## RbMnBi (P4/nmm, at 4.2 K, by neutron diffraction, on a powder, for Mn)
Experimental results
ordered moment: 4.2 μB

## Mn3Pt (Pm-3m, powder, for Mn, 77 K)
Experimental results
ordered moment: 3 μB

## CsNiCl3 (P63/mmc, for Ni)
Experimental results
ordered moment: 0.9 μB

## NdMg (Pm-3m, give or take 0.1, at 1.6 K, by neutron diffraction, on a powder, for Nd)
Experimental results
ordered moment: 2.6 μB

## CaTi4(CoO4)3 (Im-3, powder, for Co, 1.6 K)
Experimental results
ordered moment: 3.8 μB

## CaFe2As2 (Fmmm, orthorhombic low-temperature phase, for Fe)
Experimental results
ordered moment: 0.8 μB

## Mn2Au (I4/mmm, powder, tetragonal I4/mmm, for Mn)
Experimental results
ordered moment: 4 μB

## FeCr2S4 (Fd-3m, at 4.2 K, by neutron diffraction, on a powder, for Fe)
Experimental results
ordered moment: 4.2 μB